Table 8. Band gap of some solids
Material	E_g (eV)
ZnTiO3	3.1
TiTe2	0